The conduction band of AgSb0.3Bi2.7S5 lies approximately 0.6 eV above its valence band. NiSbS is a metal, with no energy gap. For CoSb2, the energy gap is about 0.17 eV. It takes 0.1 eV to lift an electron across the energy gap of Ba4In8Sb16.